Measurements on AgCN (R3m, powder, 10 K) yield a unit cell of c = 5.291 Å.
By experiment, one obtains for Hf0.5Zr0.5O2 (Pca21, film) a unit cell of a = 5.24 Å.
By experiment, one obtains for CuBiSeO (P4/nmm, powder, 293 K) a unit cell of a = 3.93 Å, c = 8.932 Å.
By experiment, one obtains for ZrCl4 (P2/c) a unit cell of 27.82 Å³ per atom.
By experiment, one obtains for CuH5C3SBrN3 (P21/c, 100 K) a unit cell of 12.52 Å³ per atom.
By experiment, one obtains for Na5Pr(WO4)4 (I41/a, 300 K) a unit cell of a = 11.576 Å, c = 11.48 Å.
By experiment, one obtains for CsSnCl3 (P21/c, powder, monoclinic, 300 K) a unit cell of a = 5.729 Å, c = 16.918 Å.
By experiment, one obtains for MnAl2P2H18O18 (P-1) a unit cell of 8.25 Å³ per atom.
Measurements on Y2Al (Pnma) yield a unit cell of a = 6.642 Å, b = 5.084 Å, c = 9.469 Å.
Measurements on EuPdIn4 (Cmcm) yield a unit cell of b = 17.032 Å.
Measurements on CdNi (Fd-3m) yield a unit cell of a = 11.39 Å, 15.39 Å³ per atom.
Measurements on BaCu2Ge2O7 (Pnma) yield a unit cell of a = 7.048 Å, b = 13.407 Å, c = 7.027 Å, 13.83 Å³ per atom.